Values from experiment

| formula | highest zone-centre phonon [cm⁻¹], experimental |
|---|---|
| K3Cu(CN)4 (R3c) | 2090 |